Forbidden gap
- Bi2Mo0.94W0.06O6: 2.56 eV
- Ni₄Mo: 0 eV
- MoRuP: 0 eV
- Mo₃Pt: 0 eV
- Mo₆S₈: 0 eV
- ZnMoO₄: 3.22 eV
- MoSe₂: 1.1 eV
- Mo₃Ru: 0 eV
- Mo0.5Tc0.5: 0 eV
- Mo₆Se₈: 0 eV